| Crystal | Band gap (eV) |
|---|---|
| caesium antimony iodide | 2.04 |
| palladium monoantimonide (PdSb) | 0 |
| Sb4Br2O5 | 3.4 |
| AgSb0.3Bi2.7S5 | 0.6 |